| Material | $E_g$ (eV) |
|---|---|
| Sn₃PO₄F₃ | 4.31 |
| Rb₂CdP₂Se₆ | 2.58 |
| LuPO₄ | 8.27 |
| LaZnPO | 1.5 |